Some typical values of the forbidden gap are 0 eV for lanthanum monotelluride (LaTe), 0 eV for Al₂La, 0 eV for LaNi₂Cu₃, 0 eV for LaRh₃B, 0 eV for La₅Si₃, 1.0 eV for LaSbSe₂O, 0 eV for LaPt₂Ge₂, 2.5 eV for AgLa₃GeS₇, 0 eV for LaRu₄P₁₂ and 1.26 eV for La₂PbSe₄.